Calcium disilicide (CaSi2) is a metallic conductor, and has no band gap.

Ir4Sc5Si10 has no band gap: it is a metal.

AgLaSiS4 (P21/c) is known to have a band gap of 3.33 eV.

Cu2PbSiS4 is a semiconductor whose band gap is 1.69 eV.

RhSi3Th has a band gap of 0 eV. It is a metal.

Fe2SiSe4's band gap is 0.66 eV.

Pentatantalum trisilicide (Ta5Si3) is a metallic conductor, and has no band gap.

Cu2.03Zn1.04Ge0.66Si0.31Se4 has a 1.47 eV band gap.

Fe3Si5Y2 is a metal (Eg = 0 eV).

With a band gap of about 0.9 eV, dicalcium silicide (Ca2Si) is a semiconductor.